Reported measurements

| formula | Vickers hardness [GPa], measured |
|---|---|
| NiB (Cmcm) | 15.2 |
| NiAs2 (Pnnm) | 6.9 |
| Fe3C (Pnma, (100) face, load 0.98 N, 295 K) | 9.93 |
| Zr0.88Ti0.12N (Fm-3m, 98.96% dense, load 19.6 N) | 15.17 |
| ZrB2 (P6/mmm) | 17.5 |
| PuNi5 (P6/mmm, polycrystal, load 0.245 N) | 6.29 |
| W (Im-3m, polycrystal, load 9.8 N, 300 K) | 3.5 |
| Cd (P63/mmc, load 0.098 N) | 0.235 |
| OsB2 (Pmmn) | 21.6 |
| GdB4 (P4/mbm) | 18.6 |
| ScRh3C (Pm-3m) | 4.5 |
| V2.29Cr0.30Ti0.41O5 (C2/c, load 0.294 N) | 11.6 |
| Ti1.015S2 (P-3m1, 98.1% dense, load 0.245 N) | 1.22 |
| HgS (P3221, load 0.098 N) | 1.53 |
| Nb0.95Rh0.05 (Im-3m, load 9.81 N, 77 K) | 3.28 |
| Pt2.016Ir0.012Fe0.983Ni0.962Cu0.027 (P4/mmm, load 0.49 N) | 4.72 |